Y (P63/mmc, 298.15 K) | lab-measured | standard entropy 44 J/(mol K)
GaS (P63/mmc, 298 K) | lab-measured | standard entropy 57 J/(mol K)
NaBH4 (Fm-3m, 298.15 K) | lab-measured | standard entropy 101 J/(mol K)
MoSe2 (P63/mmc, 298.15 K) | lab-measured | standard entropy 89 J/(mol K)
PbSe (Fm-3m, 298.15 K) | lab-measured | standard entropy 102 J/(mol K)
AlN (P63mc, 298.15 K) | lab-measured | standard entropy 20 J/(mol K)
Ge (Fd-3m, 298.15 K) | lab-measured | standard entropy 31 J/(mol K)
MgSiO3 (R-3, 298.15 K) | lab-measured | standard entropy 54 J/(mol K)
NiCl2 (R-3m, 298.15 K) | lab-measured | standard entropy 98 J/(mol K)
Ag (Fm-3m, 298.15 K) | lab-measured | standard entropy 43 J/(mol K)
SrTiO3 (Pm-3m, perovskite, 298 K) | lab-measured | standard entropy 109 J/(mol K)
Al2SiO5 (Pnma, 298.15 K) | lab-measured | standard entropy 95 J/(mol K)
Ti (P63/mmc, 298.15 K) | lab-measured | standard entropy 31 J/(mol K)
V2O3 (R-3c, 298.15 K) | lab-measured | standard entropy 98 J/(mol K)